## Mg3Sb2 (P-3m1, 295 K)
Measured results
thermal conductivity: 2.08 W/(m K)